SnS1.25Se0.75's bandgap is about 1.71 eV. HgGa2Se4 possesses a bandgap of around 1.95 eV. AgAlSnSe4 has a 1.85 eV bandgap. For Cu2CdGeSe4, the bandgap is 1.2 eV. Pb2GeSe4 is a semiconductor. Its bandgap is approximately 1.42 eV. Consider PdSe2, which has a bandgap of approximately 0.4 eV. Sr2GaO3CuSe has a 1.86 eV bandgap. ZnSc2Se4's bandgap is 1.35 eV. The accepted value for the bandgap of Ga2.25As0.75Se2.25 is 1.7 eV. Hg3Se2Cl2 is a wide-gap material whose bandgap is 3.2 eV.